BaHf0.54Zr0.46S3
Band gap: 1.94 eV

Rb₂ZrCl₄Br₂
Band gap: 3.78 eV

Zr₅Re₂₄
Band gap: 0 eV

zirconium monogermanide
Band gap: 0 eV

Os₂Zr
Band gap: 0 eV

Zr₃Ir
Band gap: 0 eV